GdAlO3 (Pnma) by measurement -> Ce3+ absorption energy 4.1 eV